Values from experiment

Experiment gives UCo2 (Fd-3m) a unit cell of a = 6.99 Å.